Another example is Cs2ZnGe3Se8, with a gap of approximately 2.31 eV. CsBi2 is a metal (E_g = 0 eV). What is the gap of Cs2Au2I6? It is approximately 1.31 eV. CsOs2O6 is a metal, with no gap. Cs2TiAg2S4 possesses a gap of 2.44 eV. Cs2Sn2S6 is a semiconductor whose gap is around 2.44 eV.